With a bandgap of 1.87 eV, Cd2P3Cl is a semiconductor.

Ag5P(S2Cl)2 exhibits a bandgap of about 2.71 eV.

The bandgap of tungsten diphosphide (WP2) is 0 eV, as it is metallic.

Thorium monophosphide (ThP) is a metallic conductor, and has no bandgap.

InPS4 is characterized by a bandgap of approximately 3.44 eV.

The valence and conduction bands of copper selenophosphate (Cu3PSe4) are separated by 1.35 eV.

LaOs4P12 has a bandgap of 0 eV. It is a metal.

Pd5P2 is metallic, so its bandgap is 0 eV.

For diiron phosphide (Fe2P), the bandgap is zero.

How wide is the bandgap in CrPS4 (C2)? It's 2.0 eV.